How wide is the band gap in Sr3GeOS4? It's 4.1 eV.

Ag1.5Cu1.5PS4 is a semiconductor. Its band gap is about 2.37 eV.